For HfV2Ga4, the energy gap is zero. V has an energy gap of 0 eV. It is a metal. For VH0.5, the energy gap is zero. Lu0.5Pr0.5VO4 is known to have an energy gap of about 3.21 eV. The valence and conduction bands of Sr2V2Se3O13 are separated by 2.96 eV. Pb2V3Se5O18 is a wide-gap material whose energy gap is approximately 3.14 eV.